Take the band gap of Y4AlSiNO8 to be about 4.56 eV.

It takes about 3.16 eV to lift an electron across the band gap of SrGeOSe2.